The band gap is 4.94 eV for K2HC3N3O3, 5.18 eV for La(OH)SO4, 3.6 eV for Zn(OH)F, 4.28 eV for BiB2O4(OH), 2.49 eV for C7H8N2O2 and 4.88 eV for KH3(SeO3)2.